The band gap of EuRu4Sb12 is 0 eV, as it is metallic.

RuP4 is a narrow-gap material with a band gap of around 0.38 eV.

LaRu4As12 has no band gap: it is a metal.

LuRuB2 has a band gap of 0 eV. It is a metal.

What is the band gap of SrRuO3? It has none, as it is a metal.

Take the band gap of Li2RuO3 to be about 0.11 eV.